Gap
- caesium metavanadate: 3.1 eV
- potassium triniobate: 3.7 eV
- yttrium orthoferrite (YFeO₃): 2.6 eV
- C₁₄H₁₄N₂O₂: 2.5 eV
- copper(I) chromite: 3.2 eV
- Sr0.93La0.07TiO3: 3.15 eV
- C₈H₂₂N₂O₂₀: 4.01 eV
- samarium orthotantalate: 3.68 eV
- SnPbO₃: 2.8 eV
- Sr0.95Ti0.95Cu0.05O3: 3.27 eV